The band gap of Sm2Ti2S2O5 (2.0 eV) is narrower than that of CsSmGeSe4 (2.2 eV). For SmFeO3, Eg = 2.06 eV. SmHfO2N's band gap is 2.85 eV. KSmGeSe4 is a semiconductor whose band gap is approximately 2.2 eV. Eg(CsCdSmSe3) = 2.47 eV.